Laboratory data

formula, source, unit cell
"Ce2PdIn8 (P4/mmm, tetragonal Ho2CoGa8 type)", experimental, "a = 4.688 Å, c = 12.203 Å"
MnO2 (Cmmm), experimental, "a = 4.388 Å, b = 7.6 Å, c = 2.865 Å, 7.96 Å³ per atom"
Ho2O3 (Ia-3), experimental, "a = 10.605 Å, 14.91 Å³ per atom"
"Mn3P (I-4, powder, tetragonal Ni3P-type, 300 K)", experimental, "a = 9.179 Å, c = 4.568 Å"